| Compound | Energy gap (eV) |
|---|---|
| Sr3Sc2Cu2Se2O5 | 2.9 |
| ScPdGe | 0 |
| discandium trisulfide (Sc2S3) | 2.8 |
| ScV0.3P0.7O4 | 3.94 |
| ScV0.6P0.4O4 | 3.2 |
| scandium vanadate | 3.49 |